BaSe3
Band gap: 1.6 eV

TaSe3
Band gap: 0 eV